Experimental results

[experimental] Dy2Sn2O7 (Fd-3m): unit cell = a = 10.4 Å